Band-gap energy
- KBiS2 (alloy): 1.23 eV
- KSb5S8: 1.82 eV